Table 9. Band-gap energy of some solids
Material	E_g (eV)
La3Pd4Si4	0
LaS3Y	2.0
AlLa	0
lanthanum trifluoride	9.7